Another example is Ce3Sb4Au3, with a band gap of approximately 0.07 eV.

Potassium vanadium antimonide (KV3Sb5) is a metal, with no band gap.

Ge8Sb2Te11's band gap is about 0.58 eV.

It takes about 1.82 eV to lift an electron across the band gap of Co(SbO3)2.

For CsSbS6, the band gap is around 2.25 eV.

Yttrium platinum antimonide is characterized by a band gap of around 0.16 eV.